K4GeSe4
Energy gap: 2.46 eV

PbBi2Se4
Energy gap: 0.32 eV

WSe2
Energy gap: 1.2 eV

YbMo6Se8
Energy gap: 0 eV

EuCdGeSe4
Energy gap: 2.25 eV

K2EuSiSe5
Energy gap: 2.0 eV

Li2Cd3(SeO3)4
Energy gap: 4.88 eV

InSbSe3
Energy gap: 1.1 eV

AgAlGeSe4
Energy gap: 2.02 eV

ZnLa2Se4
Energy gap: 1.86 eV